Hg0.8Cd0.2Te is known to have a band gap of 0.17 eV. PbTe0.6Se0.35S0.05 has a band gap of around 0.31 eV.